LaNb3O9
Band-gap energy: 3.22 eV

BaNb2O6
Band-gap energy: 3.77 eV

Ti70Nb30
Band-gap energy: 0 eV

Nb3Ge
Band-gap energy: 0 eV